Band gap
- CoTiO₃: 2.25 eV
- KTiAsO₅: 3.29 eV
- LiCu₃TiS₄: 2.23 eV
- Ti₂Nb: 0 eV
- MgTi₂O₅: 3.6 eV
- MgTiO₃: 3.7 eV
- Tb₄Ti(SeO)₄: 0.33 eV
- K₂Ti₄O₉: 3.54 eV
- Sm₂Ti₂O₇: 3.5 eV
- Ti₅Si₃: 0 eV